CaCl₂ is an insulator whose band gap is 10.5 eV.

Ca₂CuO₂Cl₂'s band gap is 2.04 eV.

CaLa₂S₄'s band gap is 2.7 eV.

How wide is the band gap in CaS? It's about 4.4 eV.